The band gap is 1.21 eV in Cu2.05Mn0.98Sn0.99Se4, against 1.1 eV in LaMnO₃.